{"formula": "In2Ni3Se2 (R-3m)", "source": "measured", "unit cell": "a = 5.42 Å, c = 14.21 Å"}
{"formula": "CuH10C2N2Cl2O2 (P-1, 150 K)", "source": "measured", "unit cell": "9.6 Å³ per atom"}
{"formula": "K2TaCl6 (Fm-3m, 293 K)", "source": "measured", "unit cell": "a = 9.99 Å, 27.7 Å³ per atom"}
{"formula": "Lu2FeAl4Ge2 (I4/mmm, polycrystal)", "source": "measured", "unit cell": "a = 4.1 Å"}